Table 8. Band gap of some solids
Material	Eg (eV)
Sr(ZnN)₂	1.6
Ta0.5Hf0.5N0.5O1.5	2.27
Y₃Si₅N₉O	4.0
Cu₃N	1.75
BaYSi₄N₇	4.9
Bi₂O₂NCN	1.8
SrNbO₂N	1.8
Zr₃N₄ (I-43d)	1.6
C₁₆H₂₄Br₂Cl₂CuN₂	2.09
AgCNO	4.0